Experimental results

composition	value (measured) [kcal/mol]
InSb (F-43m): Regular-solution interaction parameter W of zinc-blende In1-xAlxSb, with mixing enthalpy x(1-x)W per mole of formula units relative to InSb and AlSb; positive means mixing is endothermic. Obtained indirectly from the experimental solidus and liquidus, not by calorimetry	0.6
InSb (F-43m, 210 K): Heat of transformation at 1 atm of metallic InSb(II) (white-tin-like lattice) back to zinc blende InSb(I), H(zinc blende) minus H(metallic), per mole of InSb; negative means zinc blende is lower in enthalpy (uncertainty 0.04)	-4.77
InP (F-43m): Interaction parameter Omega of the InP-GaP solid solution at x = 0.5, with mixing enthalpy = Omega x(1-x) per mole of cation-anion pairs (positive means endothermic); indirect, from measured liquidus and solidus lines, second of four quoted determinations	3.5
HfC (Fm-3m): Regular-solution interaction parameter W for mixing Zr and Hf on the metal sublattice of rock-salt (Hf,Zr)C, with mixing energy W x(1-x) per mole of metal atoms (positive means mixing is endothermic; uncertainty 0.3 kcal/mol), from Zr/Hf activity ratios near 2500 K	1.9